Pb0.85Sn0.15Te
Energy gap: 0.11 eV

niobium(IV) telluride (NbTe2)
Energy gap: 0 eV